Laboratory data

| formula | unit cell, experimental |
|---|---|
| DySiPt (Pnma) | a = 6.948 Å, b = 4.251 Å, c = 7.419 Å, 18.26 Å³ per atom |
| As (Cmce, orthorhombic black-phosphorus type) | a = 3.64 Å, b = 11.09 Å, c = 4.46 Å |
| TaPbSe2 (P-6m2) | a = 3.44 Å, c = 9.35 Å, 23.96 Å³ per atom |
| Sr3Al2H12O12 (Ia-3d) | a = 13.032 Å, 9.54 Å³ per atom |
| C3H2O2N6 (P212121, 100 K) | a = 5.452 Å, b = 6.147 Å, c = 17.483 Å, 11.27 Å³ per atom |
| Ti0.679Cr0.321C0.969 (Fm-3m) | a = 4.253 Å |
| Fe2PO5 (I41/amd, 17 K) | a = 5.342 Å, c = 12.485 Å, 11.13 Å³ per atom |
| BaTbO3 (R-3c) | a = 6.062 Å, c = 14.805 Å, 15.70 Å³ per atom |
| BaLiF3 (Pm-3m, powder) | a = 3.996 Å |
| ScTlS2 (P63/mmc, powder) | a = 3.761 Å, c = 14.942 Å |
| PdCl2 (Pnnm) | a = 3.81 Å, b = 11 Å, c = 3.34 Å, 23.33 Å³ per atom |
| Pb0.67Cd0.33F2 (Fm-3m) | a = 5.758 Å |